| Compound | Energy gap (eV) |
|---|---|
| Ga0.2In0.8Sb | 0.23 |
| Cu0.59Ga0.575Ge0.42S2 | 2.41 |
| Sm4GaSbS9 | 2.23 |
| lithium gallate | 5.6 |
| CuGa0.3Al0.7O2 | 2.1 |
| strontium gallium sulfide (SrGa2S4) | 4.4 |
| vanadium-gallium (V3Ga) | 0 |
| Ga2O3 (β) | 4.85 |
| LiGaSiS4 | 4.11 |
| FeGa2.634Al0.366 | 0.4 |